The band gap is 3.7 eV for Pr2TeO6 and 6.0 eV for KClO4.